BiOF's band gap is 3.6 eV.

RbBe2BO3F2 possesses a band gap of 8.18 eV.